Measured properties

Experiments find that CsF (Fm-3m, 4.2 K) has a static permittivity of 7.27.

Experiments find that Ba0.5Sr0.5TiO3 (Pm-3m) has a static permittivity of 1164.

Experiments find that CaSi2(BO4)2 (Pnma, by parallel-plate capacitance, on a single crystal) has a static permittivity of 6.74.

Experiments find that Fe2SiO4 (Pnma, along b) has a static permittivity of 8.58.

Experiment gives Sc0.25Al0.75N (P63mc, wurtzite, along c, 300 K) a static permittivity of 22.

Experiments find that YF3 (Pnma, along c, 295 K) has a static permittivity of 15.8.

Experiments find that Fe2SiO4 (Pnma, along c) has a static permittivity of 8.8.

Experiment gives PbSn0.525Ti0.475O3 (P4mm, 298 K) a static permittivity of 1110.